Task: give the experimental result for LiRhMnO4 (Fd-3m, powder, cubic spinel).
Answer: unit cell a = 8.3 Å

Q: What unit cell has been measured for C8H4O4Sn (C2, 293 K)?
A: 11.6 Å³ per atom.

Task: give the experimental result for InPd5Se (P4/mmm, powder).
Answer: unit cell a = 4.03 Å, c = 6.99 Å

Q: What unit cell has been measured for CoTa1.8Nb0.2O6 (P42/mnm)?
A: a = 4.74 Å, c = 9.17 Å.